Chromium diboride (CrB2) has no gap: it is a metal.

The gap of praseodymium chromite (PrCrO3) is 3.2 eV.